Experimental results

| compound | unit cell, experimental |
|---|---|
| Zn0.834Mg0.166O (P63mc) | a = 3.254 Å, c = 5.187 Å |
| Co0.5Zn0.5Fe2O4 (Fd-3m) | a = 8.416 Å |
| SrSO4 (Pnma, powder) | a = 8.36 Å |
| CuV2S4 (Fd-3m, cubic spinel) | a = 9.8 Å |
| CoPtF6 (R-3) | a = 5 Å, c = 13.81 Å |
| Th2Cu (I4/mcm) | a = 7.324 Å, c = 5.816 Å, 26.00 Å³ per atom |
| CaAgBi (P63mc, powder) | a = 4.802 Å, c = 7.826 Å |
| NiH (Fm-3m, powder, 120 K) | a = 3.74 Å |